Mg(ScSe2)2
Band gap: 2.3 eV

Pb0.97Sn0.03Se
Band gap: 0.24 eV

AgGa0.5In0.5Se2
Band gap: 1.4 eV

EuCdGeSe4
Band gap: 2.25 eV

Ga0.85In0.15Se
Band gap: 1.89 eV

Ga2Se0.3Te2.7
Band gap: 1.15 eV

Ba3Sc2Cu2Se2O5
Band gap: 3.09 eV

K2ZnSn2Se6
Band gap: 1.71 eV

Cd4SiSe6
Band gap: 1.95 eV

CuSeO3
Band gap: 3.9 eV